Values from experiment

[experimental] CdTe (F-43m): Approximate increase of the band gap of Cd1-xMgxTe for each 1% of Cd replaced by Mg, that is per 0.01 in x (positive: Mg widens the gap): value = 17 meV per at.% Mg